Table 1. Band gap of some solids
Material	$E_g$ (eV)
Ba₂BiInS₅	1.55
BaS	3.8
Ba₂YInSe₅	2.31
Ag₂BaGeSe₄	1.57
BaSe	3.7
BaBiSe₃	0.9